Beryllium monosulfide (BeS) is an insulator whose band gap is about 5.5 eV.

The band gap of arsenic trisulfide is around 2.5 eV.

Cu0.645Ga0.615Ge0.38S2 has a 2.28 eV band gap.

Consider Cu2CdGeS2.4Se1.6, which has a band gap of around 1.75 eV.

For AsI₃(S₈)₃, E_g = 2.31 eV.

With a band gap of approximately 2.2 eV, BaCu₃GaS₄ is a semiconductor.